Band gap
- SmPt₂Si₂: 0 eV
- Fe₅SiB₂: 0 eV